For Na2ZnGe2S6, the bandgap is about 3.25 eV.

Another example is Li2BaGeS4, with a bandgap of 3.66 eV.

The valence and conduction bands of SnS1.88Se0.12 are separated by around 2.01 eV.

SrNdCuS3 exhibits a bandgap of 1.94 eV.